Y₂I₂C₂ is a metal, with no band gap.

Pb₃Y is a metal, with no band gap.

Yttrium orthophosphate exhibits a band gap of approximately 8.1 eV.

Yttrium (Y) has no band gap: it is a metal.

For YNi₄B, the band gap is zero.

YMn₂O₅ is a semiconductor with a band gap of about 1.21 eV.

For Pt₂Y, the band gap is zero.

Y6Ge2.5S14 has a band gap of approximately 1.71 eV.

Yttrium diboride (YB₂) is a metal, with no band gap.

How wide is the band gap in BiYWO₆? It's 2.71 eV.